LiTaO3's band gap is around 4.7 eV. For Ta5Si3, the band gap is zero. LiNb0.25Ta0.75O3 exhibits a band gap of 4.18 eV. TaSe2 is metallic, so its band gap is 0 eV. The band gap of BTa2 is 0 eV, as it is metallic. The band gap of Ta3Al is 0 eV, as it is metallic. RhTa has no band gap: it is a metal. Ba5Ta4O15 is a wide-gap material whose band gap is about 3.9 eV. PbTa4O11 is a wide-gap material whose band gap is around 3.8 eV. Ta3Si is a metallic conductor, and has no band gap.